Ba3Ge2O4Te3
Band-gap energy: 2.08 eV

PrFeO3
Band-gap energy: 1.99 eV

GdFe2BiO6
Band-gap energy: 1.8 eV

LaTaON2
Band-gap energy: 2.0 eV

Ni(HO)2
Band-gap energy: 3.5 eV

UO2
Band-gap energy: 2.1 eV

Pr3WO6Cl3
Band-gap energy: 3.34 eV

KClO4
Band-gap energy: 6.0 eV

LaOBr
Band-gap energy: 5.35 eV

VO2
Band-gap energy: 0.65 eV